Some typical values of the energy gap are 1.85 eV for Sr2F2Bi0.667S2, 5.7 eV for strontium bromoiodide, 3.9 eV for Li2SrTa2O7 and 6.1 eV for strontium yttrate.